For Na3C3N3O3, the band gap is 5.06 eV.

With a band gap of around 3.0 eV, TiO2 (rutile) is a semiconductor.

Take the band gap of MgTi2(PO5)2 to be around 3.37 eV.

$E_g$(TaON (P21/c)) = 2.4 eV.